Table 3. Band gap of some solids
Material	Eg (eV)
lithium metavanadate	3.1
LaTa₃O₉	3.87